FeAgO2
Band gap: 1.82 eV

AgAlP2Se6
Band gap: 2.42 eV